Cu2Ga4Te7 possesses an energy gap of 1.04 eV. Tl2TeI6 is a semiconductor with an energy gap of 1.47 eV. Cadmium telluromolybdate (CdMoTeO6)'s energy gap is 3.59 eV. CsCdInTe3 is a semiconductor. Its energy gap is around 1.78 eV.